compound & method & value [Å^3 per mol% Al] \\
\hline
Fe2O3 (R-3c, powder): Change of the hexagonal cell volume of hematite (six Fe2O3 units, 301.78 Å^3 when undoped) per mol% of Fe replaced by Al (Al/(Al+Fe), 0 to 18 mol%), with the effect of structural OH separated out by multiple regression; negative means contraction & experiment & -0.33 \\